Cu2MgSn3S8 and MgTi2(PO5)2 have band gaps of 1.65 and 3.37 eV, respectively.

LuGa3 is a metal (E_g = 0 eV).

Ge10Ir4Lu5 is a metal (E_g = 0 eV).

Lu2Fe3Si5 is a metal (E_g = 0 eV).

Lu0.5Yb0.5VO4 is a wide-gap material with a band gap of 3.66 eV.

The band gap of LuRh2 is 0 eV, as it is metallic.

Lu2EuSe4 is known to have a band gap of around 1.7 eV.

The conduction band of LuVO4 lies approximately 3.8 eV above its valence band.

With a band gap of 11.0 eV, LiLuF4 is an insulator.